Consider ScV0.3P0.7O4, which has a gap of about 3.94 eV. The gap of Ca3Mn2O7 is 1.29 eV.